compound & method & unit cell \\
\hline
CdC4ON2H7S2I (P21/c, 293 K) & experiment & 14.53 Å³ per atom \\
Nb0.249Mo0.807Co1.944 (Fd-3m) & experiment & a = 6.663 Å \\
Ir (Fm-3m) & experiment & a = 3.839 Å \\
Cu3SbS3 (I-43m) & experiment & a = 10.3 Å, 19.51 Å³ per atom \\
Rb2NbCl6 (Fm-3m, powder, 300 K) & experiment & a = 10.074 Å \\
LiY(WO4)2 (P2/c, 300 K) & experiment & b = 5.799 Å \\
Zn0.6Fe0.4Cu2GeSe4 (I-42m) & experiment & a = 5.602 Å, c = 11.105 Å \\
Am (Fm-3m) & experiment & a = 4.894 Å, 29.30 Å³ per atom \\
V3Au (Pm-3m) & experiment & a = 3.964 Å, 15.57 Å³ per atom \\
C5N6O5 (P212121, 293 K) & experiment & a = 7.853 Å, b = 8.791 Å, c = 12.229 Å \\
La0.99Sr0.01GaO3 (Pnma) & experiment & b = 7.771 Å \\
C9H8Cl (P-1, 113 K) & experiment & 10.13 Å³ per atom \\
CuH4Cl2O2 (Pmna) & experiment & a = 8.056 Å, b = 3.728 Å, c = 7.395 Å, 12.34 Å³ per atom \\
Na0.7K0.3MgF3 (Pnma, 293 K) & experiment & a = 5.52 Å, b = 7.806 Å, c = 5.495 Å \\
Ag2ZnMnF7 (Imma) & experiment & b = 10.503 Å \\
SbSeI (Pnma) & experiment & a = 8.698 Å, b = 4.127 Å, c = 10.412 Å, 31.15 Å³ per atom \\
CrUO4 (Pbcn, powder) & experiment & b = 11.8 Å \\
Cu2.7Zn0.3SbS4 (I-42m, nanostructure) & experiment & a = 5.379 Å, c = 10.707 Å \\
AgNbF6 (P42/mcm) & experiment & c = 9.604 Å \\
K1.8Rb0.2PdC2 (P-3m1, 295 K) & experiment & a = 5.132 Å, c = 5.286 Å \\
Ti5Re24 (I-43m) & experiment & a = 9.606 Å, 15.28 Å³ per atom \\
Ba4LaRu3O12 (C2/m, powder) & experiment & a = 10.263 Å, b = 5.936 Å, c = 29.852 Å \\
Cs3As (P63cm, 293 K) & experiment & a = 10.783 Å, c = 11.147 Å \\
KBiSe2 (R-3m, 298 K) & experiment & a = 4.264 Å, c = 23.029 Å, 30.22 Å³ per atom \\
Ir0.95Pt0.05Te2 (P-3m1, trigonal 1T (CdI2-type), 300 K) & experiment & a = 3.939 Å, c = 5.389 Å \\
K2PdBr4 (P4/mmm) & experiment & a = 7.409 Å, c = 4.309 Å \\
Fe3C (Pnma, 340 K) & experiment & a = 5.084 Å, b = 6.759 Å, c = 4.518 Å, 9.70 Å³ per atom \\
CaLi2Ge (Pmmn) & experiment & c = 6.368 Å \\
Ba6Cu11F34 (P-1) & experiment & 13.69 Å³ per atom \\
Mo0.466Pd0.534 (P63/mmc) & experiment & a = 2.767 Å, c = 4.485 Å \\
WTe2 (Pmn21, monolayer, 1T' monolayer) & experiment & a = 3.6 Å, b = 6 Å \\
TeH6C2SBr4 (P21/c, 120 K) & experiment & 18.35 Å³ per atom \\